Zn0.05Cd0.95S
Band gap: 2.48 eV

Cd5Te4Se
Band gap: 1.43 eV

CdLa2O2Se2
Band gap: 3.3 eV

YbCdSn
Band gap: 0 eV

cadmium osmate (Cd2Os2O7)
Band gap: 0.08 eV

CdGa4Sb4Te
Band gap: 0.8 eV